Reported measurements

compound	Vickers hardness (lab-measured) [GPa]
Tl4PbTe3 (I4/mcm, polycrystal, load 0.2 N)	1.1
Ti3Au (Pm-3n, polycrystal, load 2.94 N)	7.8